Experimental results

## MoSe2 (P63/mmc, 295 K): Rise of the indirect band gap of bulk 2H-Mo1-xWxSe2 per 1% of Mo replaced by W, from a linear fit over the alloy series at room temperature (positive means the gap widens with W; uncertainty 0.10)
Lab-measured results
value: 0.9 meV per % W